Values from experiment

composition & method & unit cell \\
\hline
CdHg(SCN)4 (I-4) & experiment & c = 4.22 Å \\
Ba11Sb10 (Immm) & experiment & a = 12.65 Å, b = 13.16 Å, c = 19.47 Å, 38.6 Å³ per atom \\
BiI3 (R-3) & experiment & a = 7.52 Å, c = 20.72 Å, 42.2 Å³ per atom \\
MnBiO3 (C2/c, polycrystal, 300 K) & experiment & a = 9.54 Å, b = 5.61 Å, c = 9.86 Å \\
Ni0.93Sb0.07 (Fm-3m) & experiment & a = 3.59 Å \\
C10H4Cl2CuN4S4 (P-1, 298 K) & experiment & 13.7 Å³ per atom \\
Na1.99Sr1.01CdSb2 (Pmc21, 170 K) & experiment & a = 4.77 Å \\
Nb2As0.7S0.3C (P63/mmc, 293 K) & experiment & a = 3.32 Å, c = 11.79 Å \\
Cs0.9Zn0.9V1.1F6 (Fd-3m, 298 K) & experiment & a = 10.37 Å \\
Ca0.86Sr0.14CuO2 (P4/mmm) & experiment & a = 3.86 Å, c = 3.2 Å \\
LiZnP (F-43m, powder) & experiment & a = 5.76 Å \\
PtPb4 (P4/nbm, powder) & experiment & a = 6.67 Å, c = 5.98 Å \\
CaMn2O4 (Pbcm, 2 K) & experiment & a = 3.13 Å, b = 9.9 Å, c = 9.63 Å, 10.6 Å³ per atom \\
C2H3O3 (P-1, 293 K) & experiment & 8.7 Å³ per atom \\
Pb3O2Cl0.52Br1.48 (Pnma) & experiment & a = 12.05 Å, b = 5.86 Å, c = 9.75 Å \\
AlN (P63mc, film) & experiment & a = 3.1 Å, c = 4.99 Å \\
GaMo1.0Mn1.0C (P63/mmc, film) & experiment & c = 13 Å \\
Eu3Ag2Sn2Se8 (I-43d, 300 K) & experiment & a = 14.86 Å \\
YMn4Al8 (I4/mmm, powder, tetragonal I4/mmm) & experiment & a = 8.86 Å, c = 5.12 Å \\
C22H19NOSe (P1, 100 K) & experiment & a = 6.92 Å, b = 7.84 Å, c = 9.23 Å \\
AlSbI6 (C2/m) & experiment & 43.0 Å³ per atom \\
EuGeS3 (P-1) & experiment & b = 8.47 Å \\
BaV10O15 (Pbca) & experiment & a = 9.42 Å, b = 11.62 Å, c = 9.87 Å, 10.4 Å³ per atom \\
Al4.73Li1.27F0.17O7.65 (Fd-3m) & experiment & a = 7.92 Å \\